Reported measurements

## GaN (P63mc, film): Axial ratio c/a of wurtzite ScxGa1-xN at x = 0.05, lowered from 1.635 in the Sc-free film
Lab-measured results
value: 1.621 1

## AlN (Fm-3m, polycrystal): Pressure derivative of the bulk modulus, K0' = dK/dP at zero pressure, of rocksalt (B1) AlN (positive: stiffens under compression); Birch-Murnaghan fit to the isotherm reduced from shock Hugoniot data up to 150 GPa, with K0 = 304 GPa; uncertainty 0.2
Lab-measured results
value: 3.9 1

## HfO2 (P21/c, powder): Cell volume of monoclinic HfO2 at 8.5 GPa divided by its volume at ambient pressure, V/V0, at room temperature (volume uncertainty 0.7%)
Lab-measured results
value: 0.953 1

## ZnO (P63mc): Logarithmic volume derivative dln(eps_inf)/dlnV of the electronic dielectric constant of wurtzite ZnO under hydrostatic pressure up to 8 GPa, averaged over ordinary and extraordinary polarisations, at room temperature (uncertainty 0.15); positive means the dielectric constant falls under compression
Lab-measured results
value: 0.49 1